Laboratory data

[measured] SnS (Pnma, photoreflectance, 20 K): smallest direct gap = 1.2 eV
[measured] Zn2Mo3O8 (P63mc, photoelectrochemical photocurrent spectrum): smallest direct gap = 1.9 eV
[measured] Ge0.43Sn0.57S (Pnma, nanostructure, diffuse reflectance): smallest direct gap = 1.3 eV
[measured] FeSi (P213, cubic FeSi (B20), spectroscopic ellipsometry, 7 K): smallest direct gap = 0.1 eV
[measured] Li3TaO4 (C2/c, diffuse reflectance): smallest direct gap = 4.8 eV
[measured] Nb0.78Ta0.22CuO3 (C2/m, UV-Vis diffuse reflectance): smallest direct gap = 2.1 eV
[measured] TlSe (I4/mcm, polarised optical measurement, in the basal plane): smallest direct gap = 1.0 eV
[measured] Cu4O3 (I41/amd, film, paramelaconite, UV-Vis-NIR transmission and reflectance, 300 K): smallest direct gap = 1.4 eV
[measured] Eu3Ag2Sn2S8 (I-43d, powder, diffuse reflectance, 300 K): smallest direct gap = 2.2 eV
[measured] Si0.096Ge0.882Sn0.022 (Fd-3m, diamond-type random alloy, photoreflectance, 300 K): smallest direct gap = 1.0 eV
[measured] BaTeO3 (P21/m, powder, diffuse reflectance): smallest direct gap = 3.8 eV